| Crystal | $E_g$ (eV) |
|---|---|
| rhenium | 0 |
| Re2Zr | 0 |
| Re6S8Br2 | 1.7 |
| V3Re7 | 0 |